LaNiBN is a metallic conductor, and has no band gap.

YNiGe₃ is a metal, with no band gap.

BaNi₂As₂ has no band gap: it is a metal.

NiS is a narrow-gap material whose band gap is 0.15 eV.

NbNi₂Ga is a metal ($E_g$ = 0 eV).

Another example is ZrNiSn, with a band gap of 0.46 eV.

What is the band gap of Ba₂NiWO₆? It is 3.2 eV.

Going from BaY₂NiO₅ to NiF₂, the band gap rises from 2.3 eV to 9.0 eV.

For UAl₃Ni₂, the band gap is zero.